| Crystal | Eg (eV) |
|---|---|
| MgSe | 4.05 |
| CuSeO₃ | 3.9 |
| Tl₂SnHgSe₄ | 1.26 |
| SnSe | 0.9 |
| AuSe | 0.6 |
| (TaSe₄)₂I | 0.26 |
| Sr₂GeSe₄ | 2.0 |
| Ga2Se0.3Te2.7 | 1.15 |
| Dy₄O₄Se₃ | 1.32 |
| PdSbSe | 0 |